Experimental results

## TiO2 (P42/mnm, film, rutile, UV-vis absorption)
Lab-measured results
band gap: 3.1 eV

## InSb0.053P0.947 (F-43m, optical absorption (Reihlen 1990 data, 10 K)
Lab-measured results
band gap: 1.3 eV

## Zn0.85Co0.15O (P63mc, wurtzite, UV-Vis absorption)
Lab-measured results
band gap: 3.2 eV

## Sr2MnGe2O7 (P-421m, powder, diffuse reflectance)
Lab-measured results
band gap: 3.5 eV

## PbO (P4/nmm, tetragonal alpha-PbO, optical measurement)
Lab-measured results
band gap: 1.9 eV

## SrSe (Fm-3m, optical spectra)
Lab-measured results
band gap: 3.8 eV

## LaBS3 (Pna21, powder, diffuse reflectance)
Lab-measured results
band gap: 2.9 eV

## Al0.18Ga0.82N (P63mc, optical absorption)
Lab-measured results
band gap: 3.8 eV